It takes around 1.63 eV to lift an electron across the band gap of Ba₂GaSe₄.

BaFe₂S₃ is a narrow-gap material with a band gap of 0.16 eV.